The conduction band of Ba0.5Sr0.5Nb2O6 lies 3.4 eV above its valence band.

Na8Si46 is a metallic conductor, and has no band gap.

Na6ZnSe4 possesses a band gap of about 3.0 eV.

$E_g$(NaZrCuS3) = 1.4 eV.